La5Ti2AgS5O7 is known to have a bandgap of around 2.2 eV. Gd2TiZnO6's bandgap is around 3.8 eV.